Reported measurements

NH3SO3 (Pbca, powder, at 589 nm, greatest principal value) was studied experimentally, and its refractive index equals 1.564. PbFCl (P4/nmm, at 589 nm, in the basal plane) was studied experimentally, and its refractive index equals 2.145. BaCa(CO3)2 (P21/m, at 589 nm, greatest principal value) was studied experimentally, and its refractive index equals 1.686. CdS (P63mc, at 600 nm, in the basal plane, 295 K) was studied experimentally, and its refractive index equals 2.493. As measured, SrI2H12O6 (P321, powder, at 589 nm, in the basal plane) is found to have a refractive index of 1.649. As measured, CaZrSi2O7 (C2, at 589 nm, middle principal value) is found to have a refractive index of 1.736. As measured, NaSi3BO8 (P-1, at 589 nm, greatest principal value) is found to have a refractive index of 1.573. HgC2N2 (I-42d, powder, at 589 nm, in the basal plane) was studied experimentally, and its refractive index equals 1.64. ZnGeN2 (P63mc, at 632.8 nm) was studied experimentally, and its refractive index equals 2.35. Na0.976Mn0.987Fe0.032Al0.004Ti0.001Mg0.001Si1.987O6 (C2/c, at 589 nm, middle principal value) was studied experimentally, and its refractive index equals 1.85. As measured, LiNiPO4 (Pnma, at 632.8 nm, greatest principal value) is found to have a refractive index of 1.713. KY(WO4)2 (C2/c, at 1060 nm, greatest principal value) was studied experimentally, and its refractive index equals 2.053. As measured, SiO2 (C2/c, at 589 nm, least principal value) is found to have a refractive index of 1.594. As measured, LiTaO3 (R3c, in the basal plane) is found to have a refractive index of 2.179. Li2O (Fm-3m, at 589 nm) was studied experimentally, and its refractive index equals 1.644. As measured, K2CaC2O6 (R-3m, at 589 nm, in the basal plane) is found to have a refractive index of 1.605. Mg0.035Zr0.035Al0.93N (P63mc, at 400 nm, wurtzite, in the basal plane, 300 K) was studied experimentally, and its refractive index equals 2.24. As measured, RbCdCl3 (Pnma, powder, at 589 nm, greatest principal value) is found to have a refractive index of 1.736.